Some typical values of the band gap are 2.2 eV for GaP0.8As0.2, 0.64 eV for Ga0.938In0.062As0.059Sb0.941, 0 eV for SrCr2As2 and 0.92 eV for ZnAs2.